Band gap
- CrFeO₃: 1.67 eV
- Zn₄B₆O₁₂Se: 4.42 eV